Ca2GdSbO6 is a wide-gap material. Its band gap is 4.7 eV.

CaCd2P2 is characterized by a band gap of 1.58 eV.

Ca3Ir4Sn13 has a band gap of 0 eV. It is a metal.

Dicalcium stannide's band gap is 0.9 eV.

How wide is the band gap in calcium titanium trioxide? It's 3.5 eV.

CaZn2N2 possesses a band gap of 1.9 eV.

Mo2Ti2AlC3 has no band gap: it is a metal.

It takes about 3.0 eV to lift an electron across the band gap of SiC (α).

Naphthalene (C10H8)'s band gap is approximately 5.0 eV.

Zr2SeC is a metal (E_g = 0 eV).